SrAlSiH is a semiconductor with a bandgap of approximately 0.63 eV. What is the bandgap of HfIrSi? It has none, as it is a metal. What is the bandgap of lutetium monosilicide? It has none, as it is a metal. The bandgap of YAl2Si2 is 0 eV, as it is metallic. The conduction band of osmium sesquisilicide lies 2.3 eV above its valence band. What is the bandgap of chromium monosilicide? It has none, as it is a metal. The valence and conduction bands of silicon(IV) selenide (SiSe2) are separated by around 2.4 eV. The bandgap of chromium silicon telluride (CrSiTe3) (0.4 eV) is narrower than that of SiSbTe3 (0.6 eV). The conduction band of Cu2.10Zn1.02Ge0.77Si0.20Se4 lies approximately 1.41 eV above its valence band.